| Compound | E_g (eV) |
|---|---|
| La4Ti3O12 | 3.9 |
| uranous oxide (UO2) | 2.1 |